Experimental results

## ZrSiO4 (I41/amd): Slope of the shorter Zr-O bond length (roughly parallel to a) with hydrostatic pressure, linear fit over 0-48 kbar at room temperature (negative: the bond shortens from 2.128 Å; uncertainty 0.00004 Å/kbar)
Measured results
value: -0.00036 Å/kbar